The valence and conduction bands of BaHf0.54Zr0.46S3 are separated by 1.94 eV. Cu2S (chalcocite) and Tl2Au4S3 have forbidden gaps of 1.2 and 1.63 eV, respectively. For HfS1.81Te0.19, E_g = 0.88 eV. Sulfur is characterized by a forbidden gap of 2.6 eV. CdTm2S4 has a forbidden gap of around 2.4 eV.